Experimental results

composition, source, elastic constant C66 [GPa]
Al2Si(O2F)2 (Pnma), experimental, 108.6
"Mn3.019Sn0.981 (P63/mmc, 300 K)", experimental, 50.8
Co2SiO4 (Pnma), experimental, 46.7
TbVO4 (I41/amd), experimental, 13.1
MgZn2 (P63/mmc), experimental, 30.9
ZnO (P63mc), experimental, 40
"Ba3CoSb2O9 (P63/mmc, 100 K)", experimental, 53
"NbP (I41md, tetragonal non-centrosymmetric, 77 K)", experimental, 200